What is the band gap of Pb3Na? It has none, as it is a metal.

PbSbO2Br has a band gap of 2.67 eV.